BaYSi4N7 has a gap of 4.9 eV.

The gap of Ca3PbN is 0 eV, as it is metallic.

Trihafnium tetranitride is a semiconductor with a gap of 1.8 eV.

V3N has no gap: it is a metal.

For tritin tetranitride, the gap is 1.55 eV.

The accepted value for the gap of Ca5Bi2(NH)2 is 0.94 eV.